Sr2CaWO6 exhibits a band gap of about 3.6 eV.

The band gap of SrCu2As2 is 0 eV, as it is metallic.

The accepted value for the band gap of Ba2SnS5 is about 2.38 eV.

Consider sodium metastannate (Na2SnO3), which has a band gap of 4.2 eV.